Experimental results

| formula | unit cell, measured |
|---|---|
| Nd2Pt2O7 (Fd-3m) | a = 10.404 Å, 12.80 Å³ per atom |